Reported measurements

ScB2 (P6/mmm, 295 K) by measurement -> unit cell a = 3.15 Å, c = 3.51 Å
CrSi (P213) by measurement -> unit cell a = 4.62 Å, 12.3 Å³ per atom
V2CuO6 (P-1) by measurement -> unit cell b = 4.86 Å
CaLi2Si (Pmmn) by measurement -> unit cell c = 6.34 Å
RbMnSe2 (I-4m2) by measurement -> unit cell a = 4.27 Å, c = 14.03 Å
TlB5O8 (Pbca) by measurement -> unit cell a = 7.56 Å, b = 11.93 Å, c = 14.73 Å, 11.9 Å³ per atom
CaCO3 (Pnma) by measurement -> unit cell a = 5.74 Å, b = 4.96 Å, c = 7.97 Å, 11.4 Å³ per atom
RbCdCO3F (P-6c2, 293 K) by measurement -> unit cell a = 5.21 Å, c = 9.06 Å, 15.2 Å³ per atom
Cs2Ga2B2O7 (P21/c, 295 K) by measurement -> unit cell 16.2 Å³ per atom
GaBH10C2 (P212121, 220 K) by measurement -> unit cell a = 6.41 Å, b = 7.42 Å, c = 11.84 Å, 10.0 Å³ per atom
MgO (Fm-3m, 296 K) by measurement -> unit cell a = 4.21 Å, 9.3 Å³ per atom
V2ZnPbO7 (P21/c) by measurement -> unit cell 13.0 Å³ per atom
Ca0.90Eu1.10CoO4 (Cmce) by measurement -> unit cell b = 11.83 Å
AsSe (P21/c) by measurement -> unit cell b = 13.8 Å
Cs3Ge4Au (Pmmn) by measurement -> unit cell a = 7.18 Å, b = 12.99 Å, c = 6.12 Å, 35.7 Å³ per atom
NbFeSi (Pnma, powder) by measurement -> unit cell c = 7.2 Å